Experimental results

- Fe (Im-3m): Latent heat of the first-order transition between the bcc and the high-temperature fcc phase in Fe with 50 at% Co (positive: heat absorbed on going from bcc to fcc): value (experimental) 1.3 kcal/mol
- InP (F-43m): Mixing-enthalpy interaction parameter Omega = dH_mix/[x(1-x)] of disordered zinc-blende In(1-x)Ga(x)P at x = 0.5, per mole of cation-anion pairs, relative to InP and GaP; positive means endothermic mixing. Indirect, from a fit to measured liquidus and solidus lines (third of four quoted experiments): value (experimental) 3.575 kcal/mol
- HBO2 (P21/c, monoclinic (II) to cubic (I), 298.15 K): HBO2(c,II) -> HBO2(c,I): value (experimental) -2.33 kcal/mol
- Mg2GeO4 (Fd-3m): Gibbs free energy of the olivine-to-spinel transformation at 1200 °C (spinel minus olivine; negative means spinel is stable) with all Mg replaced by Ni, the Ni2GeO4 end of the Mg2GeO4-Ni2GeO4 join, estimated from measured phase equilibria; it is +1.6 kcal/mol for Ni-free Mg2GeO4, so Ni stabilises the spinel: value (experimental) -8.2 kcal/mol
- Al2O3 (R-3c, powder, delta to alpha (corundum)): Al2O3(delta) -> Al2O3(alpha): value (experimental) -2.7 kcal/mol
- CuI (P-3m1, polycrystal, 643 K): Enthalpy of transition from zinc-blende CuI to the hexagonal (P-3m1) beta phase at 643 K and ambient pressure, H(beta) minus H(zinc blende) per mole of CuI; positive means zinc blende is lower. Isothermal step only, without the anomalous heat capacity below the transition: value (experimental) 0.74 kcal/mol
- InP (F-43m): Mixing-enthalpy interaction parameter Omega = dH_mix/[x(1-x)] of disordered zinc-blende In(1-x)Ga(x)P at x = 0.5, per mole of cation-anion pairs, relative to InP and GaP; positive means endothermic mixing. Indirect, inferred from high-temperature experimental data; uncertainty 1 kcal/mol: value (experimental) 3 kcal/mol
- GaSb (F-43m): Regular-solution interaction parameter Omega for In replacing Ga in zinc-blende Ga(1-x)In(x)Sb, with mixing enthalpy = Omega x(1-x) per mole of formula units relative to GaSb and InSb; positive means mixing costs energy. Indirect estimate from the measured solidus and liquidus, the lower of two quoted values: value (experimental) 1.47 kcal/mol